The band gap is 3.9 eV for ZnBaOS, 2.42 eV for ZnSe0.91Te0.09, 1.2 eV for FeZnMo3O8, 0 eV for ZrZn2, 3.1 eV for Na2ZnSnS4, 1.5 eV for LaZnPO, 2.8 eV for zinc nitride fluoride, 3.0 eV for Na6ZnSe4, 1.19 eV for Cu2ZnSnS0.92Se3.08 and 4.42 eV for Zn4B6O12Se.